By experiment, one obtains for C6H8O2N3I (P-1, 298 K) a unit cell of 11.45 Å³ per atom.

By experiment, one obtains for EuFe2P2 (I4/mmm, powder, tetragonal ThCr2Si2 type) a unit cell of a = 3.818 Å.

Measurements on MoH14C6N2Cl5O2 (P-1, 100 K) yield a unit cell of 12.09 Å³ per atom.

Measurements on Rb2Pd(IBr2)2 (I4/mmm) yield a unit cell of a = 8.409 Å, c = 9.023 Å.

Measurements on RbBe2B3O7 (Pmn21, 293 K) yield a unit cell of a = 7.687 Å, b = 17.724 Å, c = 4.393 Å, 11.51 Å³ per atom.

Measurements on CeCrGe3 (P63/mmc, 295 K) yield a unit cell of a = 6.15 Å, c = 5.722 Å, 18.74 Å³ per atom.

By experiment, one obtains for Sm2Hf2O7 (Fd-3m, polycrystal, 295 K) a unit cell of a = 10.584 Å.

By experiment, one obtains for V2HgP4O14 (P-1) a unit cell of 12.29 Å³ per atom.